Some typical values of the band gap are 0.3 eV for BaFe1.79Se3, 2.2 eV for RbSmGeSe₄, 1.8 eV for K₃AgSn₃Se₈, 1.16 eV for CuInS1.2Se0.8, 1.96 eV for Cs₂HgSn₃Se₈, 1.55 eV for Cu₂BaSnSe₃S, 0.66 eV for Fe₂SiSe₄, 3.64 eV for Zn0.59Be0.41Se, 4.2 eV for BeSe and 2.03 eV for TlDyP₂Se₆.